The forbidden gap is 1.65 eV for Zr0.8Ti0.2S3 and 0 eV for zirconium trialuminide.